CdH8C6N2Cl2 (P21/m, 293 K) by measurement -> unit cell 11.86 Å³ per atom
Cu4AgI5 (F-43m) by measurement -> unit cell a = 6.11 Å
Mg0.8Cd0.2CO3 (R-3c) by measurement -> unit cell a = 4.692 Å, c = 15.32 Å
Ho4RhIn (F-43m) by measurement -> unit cell a = 13.492 Å
Cs2TiCl6 (Fm-3m) by measurement -> unit cell a = 10.219 Å, 29.64 Å³ per atom
Li2CO3 (C2/c) by measurement -> unit cell 9.73 Å³ per atom
YSe (Fm-3m, powder) by measurement -> unit cell a = 5.701 Å
Ag3As0.5662Sb0.4338S3 (R3c, 299 K) by measurement -> unit cell a = 10.925 Å, c = 8.712 Å
AgC2N3 (Pnma) by measurement -> unit cell a = 16.133 Å, b = 3.612 Å, c = 5.983 Å, 14.53 Å³ per atom
BH3NF3 (Pbca, 95 K) by measurement -> unit cell a = 7.951 Å, b = 9.222 Å, c = 8.007 Å, 9.17 Å³ per atom
Li6Be3B4O12 (P-1, 293 K) by measurement -> unit cell 8.62 Å³ per atom
Tm5Rh2In4 (Pbam, polycrystal, 295 K) by measurement -> unit cell c = 3.545 Å
K2LaCl5 (Pnma, 293 K) by measurement -> unit cell a = 12.74 Å, b = 8.864 Å, c = 8.017 Å, 28.29 Å³ per atom
SrEr2O4 (Pnma, powder, orthorhombic Pnam, Pnam setting, 80 K) by measurement -> unit cell a = 10.017 Å, b = 11.854 Å, c = 3.385 Å
ThSeO (P4/nmm) by measurement -> unit cell c = 7.01 Å
Ca3Be2Si3H2O12 (P42/n) by measurement -> unit cell a = 9.809 Å, c = 9.844 Å, 10.76 Å³ per atom
H5C4N3 (C2/c, 298 K) by measurement -> unit cell 9.58 Å³ per atom
CoC2O6N10H14Cl2 (P21/c, 173 K) by measurement -> unit cell 9.95 Å³ per atom
NaVSi2O6 (C2/c) by measurement -> unit cell 10.70 Å³ per atom
Mg10Si3H4O18 (Pnn2) by measurement -> unit cell a = 5.109 Å, b = 14.024 Å, c = 8.733 Å, 8.94 Å³ per atom
Fe2TeSe (P4/nmm, 295 K) by measurement -> unit cell a = 3.791 Å, c = 5.978 Å
C6H7O3F (P21, 150 K) by measurement -> unit cell 8.86 Å³ per atom
Al0.66Ga0.34N (P63mc) by measurement -> unit cell a = 3.136 Å, c = 5.053 Å
C11H9O4 (P-1, 298 K) by measurement -> unit cell 9.90 Å³ per atom
ErTaO4 (P2/c, powder, 300 K) by measurement -> unit cell a = 5.099 Å
Al2Cu2Bi2S3Cl8 (P63/m) by measurement -> unit cell a = 6.587 Å, c = 22.655 Å
RuBr3 (P63/mcm, 293 K) by measurement -> unit cell a = 6.487 Å, c = 5.859 Å, 26.69 Å³ per atom
RbTe (Pbam, powder) by measurement -> unit cell a = 11.151 Å, b = 5.854 Å, c = 4.821 Å
CuH8C6N4Cl2 (P-1, 100 K) by measurement -> unit cell 10.61 Å³ per atom
Cu2WS4 (P-42m, powder) by measurement -> unit cell a = 5.415 Å, c = 5.255 Å
VFe1.05Sb (F-43m, 300 K) by measurement -> unit cell a = 5.826 Å
CH2N2 (Pnma, 150 K) by measurement -> unit cell a = 5.578 Å, b = 6.324 Å, c = 10.799 Å, 9.52 Å³ per atom